The bandgap in Al₂(FeSi)₃ amounts to approximately 0.18 eV.

Diiron phosphide (Fe₂P) is a metallic conductor, and has no bandgap.

FeBe₂ is a metallic conductor, and has no bandgap.

Consider LuFeO₃, which has a bandgap of around 2.06 eV.